composition	unit cell (measured)
BaNi2As1.796P0.204 (I4/mmm, 295 K)	a = 4.129 Å, c = 11.637 Å
SrAgSF (P4/nmm)	c = 9.152 Å
ScGaCu2 (Fm-3m)	a = 6.158 Å, 14.59 Å³ per atom
Ta2PdS6 (C2/m)	a = 11.787 Å, b = 3.272 Å, c = 9.971 Å
BaVS3 (P63/mmc, powder, hexagonal, 300 K)	a = 6.713 Å, c = 5.615 Å
Zr2PTe2 (R-3m, powder, 3R-Ta2CS2 type, hexagonal setting)	a = 3.814 Å
Rb2In3 (I4/mmm)	c = 15.899 Å
Li0.10Ag0.90InSe2 (I-42d)	a = 6.089 Å, c = 11.692 Å
Y4BBr6 (C2/c)	27.70 Å³ per atom
MnFeCoSi (F-43m, polycrystal, 295 K)	a = 5.658 Å
Sc0.82Nb0.18Fe2 (P63/mmc, 300 K)	a = 4.952 Å, c = 8.093 Å
C5H5GaCl3N (P21/c, 123 K)	a = 6.343 Å, b = 15.94 Å
CsBrO4 (I41/amd)	a = 5.751 Å, c = 14.821 Å, 20.42 Å³ per atom
In4Se3 (Pnnm, powder, orthorhombic layered)	a = 15.29 Å, b = 12.307 Å, c = 4.081 Å
Rb2ZrI6O18 (R-3)	a = 11.557 Å, c = 11.499 Å, 16.42 Å³ per atom
Mg3B2P2H18O20 (P-1)	8.28 Å³ per atom
LuSe (Fm-3m)	a = 5.576 Å, 21.67 Å³ per atom
Sr3Sn5 (Cmcm)	a = 10.61 Å, b = 8.557 Å, c = 10.892 Å, 30.90 Å³ per atom
Rb2NaSc0.9859Mn0.0141F6 (Fm-3m)	a = 8.607 Å
MnCo0.8Fe0.2Si (Pnma, 295 K)	a = 5.829 Å, b = 3.702 Å, c = 6.884 Å
Pr2NiMnO6 (P21/c, nanostructure, 295 K)	a = 5.443 Å
Ce3Pd3Bi4 (I-43d)	a = 10.052 Å
LuFe10Re2 (I4/mmm)	a = 8.48 Å, c = 4.74 Å
SmFe4Sb12 (Im-3)	a = 9.13 Å
C10H6F3I3NO (P-1, 120 K)	14.51 Å³ per atom
UNi5 (F-43m)	a = 6.796 Å
SnH16Se3N7 (P-1, 293 K)	11.04 Å³ per atom
Mg0.96Fe2.04O4 (Fd-3m)	a = 8.382 Å
Ba2CrO4 (Pna21)	a = 7.67 Å, b = 10.39 Å, c = 5.89 Å, 16.76 Å³ per atom
H8C6N2O (P21/c, 297 K)	9.36 Å³ per atom
Cs2SiF6 (Fm-3m, powder)	a = 8.895 Å
Ba4I6O (P63mc, 150 K)	a = 10.838 Å, c = 8.41 Å